Table 3. Bandgap of some solids
Material	Eg (eV)
vanadium diboride (VB2)	0
Zn4B6O13	5.8